The bandgap of Nb₃Te₄ is 0 eV, as it is metallic.

SiBiTe₃'s bandgap is 0.25 eV.

What is the bandgap of Ga₂SeTe₂? It is 1.27 eV.

The conduction band of Se0.5Te0.5 lies 0.75 eV above its valence band.